Measured properties

RbH2PO4 (I-42d) | measured | unit cell a = 7.61 Å, c = 7.3 Å
Fe3Si (Fm-3m) | measured | unit cell a = 5.64 Å, 11.2 Å³ per atom
Y1.8Zn0.2Ti2O7 (Fd-3m, 295 K) | measured | unit cell a = 10.09 Å
Li3Sb (Fm-3m, powder) | measured | unit cell a = 6.57 Å
C5H4N7O5 (P-1, 173 K) | measured | unit cell 10.4 Å³ per atom
La4Ni3O10 (I4/mmm, 301.15 K) | measured | unit cell a = 3.84 Å, c = 27.94 Å
GdCu(WO4)2 (P-1) | measured | unit cell c = 7.34 Å
H5C6N5 (P-1, 293 K) | measured | unit cell 10.3 Å³ per atom